| formula | value [1e-6 eV/bar], experimental |
|---|---|
| Mg2Sn (Fm-3m): Pressure derivative (dEg/dP at constant temperature) of the band gap of Mg2Sn, from the pressure dependence of the electrical conductivity; positive means the gap widens under pressure | 3 |
| PbSe (Fm-3m, 298 K): Hydrostatic pressure coefficient dEg/dP of the direct band gap at L of rock-salt PbSe at 298 K (negative: the gap narrows under compression) | -8.6 |
| PbSe (Fm-3m, 298 K): Hydrostatic pressure coefficient dEg/dP of the direct L-point band gap of rock-salt PbSe at 298 K (negative: the gap narrows under compression) | -8.6 |
| Mg2Sn (Fm-3m): Hydrostatic pressure coefficient of the energy of the second conduction band of Mg2Sn (X1, 0.130 eV above the lowest at zero pressure) relative to the Γ15 valence band top, from a two-conduction-band least-squares fit to resistivity up to 29 kbar; negative means this separation shrinks under pressure | -0.9 |
| PbSe (Fm-3m, 77 K): Hydrostatic pressure coefficient dEg/dP of the direct L-point band gap of rock-salt PbSe at 77 K (negative: the gap narrows under compression) | -8.6 |